Band gap
- GdPt₃Si: 0 eV
- RuGe: 0.15 eV
- Y₃Os₄Ge₁₃: 0 eV
- GePt: 0 eV
- MnCu₂GeSe₄: 1.48 eV
- barium digermanide (BaGe₂): 1.0 eV